Table 2. Band gap of some solids
Material	$E_g$ (eV)
YMoB4	0.28
FeZnMo3O8	1.2
Mo8P5	0
Mo0.91W0.09Te2	0.98